BiNi
Band gap: 0 eV

YbNi₂Ge₂
Band gap: 0 eV

LuNiAl
Band gap: 0 eV

CsNiI₃
Band gap: 1.47 eV

nickel phosphorus trisulfide (NiPS₃)
Band gap: 1.6 eV

NiMoO₄ (C2/m)
Band gap: 2.2 eV